AlN has a band gap of 6.2 eV. CuNi(CN)4 exhibits a band gap of 2.7 eV.